Some typical values of the band gap are 3.0 eV for Li2O2 and 3.4 eV for BaZr0.96Fe0.04O3.